Values from experiment

As measured, YPt2 (Fd-3m) is found to have a unit cell of a = 7.576 Å, 18.12 Å³ per atom. As measured, Al0.72Ga1.28O3 (R-3c) is found to have a unit cell of a = 4.906 Å, c = 13.336 Å. As measured, BiB3O6 (C2) is found to have a unit cell of 11.13 Å³ per atom. C17H23NO4 (P1, 293 K) was studied experimentally, and its unit cell equals 8.61 Å³ per atom. In (I4/mmm) was studied experimentally, and its unit cell equals a = 3.215 Å, c = 4.932 Å, 25.49 Å³ per atom. MnH7C3NO6 (P63, 110 K) was studied experimentally, and its unit cell equals a = 12.668 Å, c = 8.537 Å, 10.99 Å³ per atom. Ge4PbO9 (C2) was studied experimentally, and its unit cell equals 12.59 Å³ per atom. ZrMoFe (P63/mmc) was studied experimentally, and its unit cell equals a = 5.173 Å, c = 8.461 Å. As measured, PbO2 (P42/mnm) is found to have a unit cell of a = 4.958 Å, c = 3.388 Å, 13.88 Å³ per atom. Be3Al2Si6O18 (P6/mcc) was studied experimentally, and its unit cell equals a = 9.208 Å, c = 9.188 Å, 11.63 Å³ per atom. As measured, Cu7Se2Cl6O8 (P21/c) is found to have a unit cell of 16.59 Å³ per atom. C9H6FeO8 (P-1, 100 K) was studied experimentally, and its unit cell equals 11.81 Å³ per atom. Na2SO3 (P-3) was studied experimentally, and its unit cell equals a = 5.441 Å, c = 6.133 Å, 13.10 Å³ per atom. As measured, MnAl6 (Cmcm) is found to have a unit cell of a = 7.552 Å, b = 6.498 Å, c = 8.87 Å. As measured, Zn0.9653Cd0.0347S (F-43m, 298 K) is found to have a unit cell of a = 5.423 Å. NdPt (Cmcm, polycrystal) was studied experimentally, and its unit cell equals c = 4.542 Å.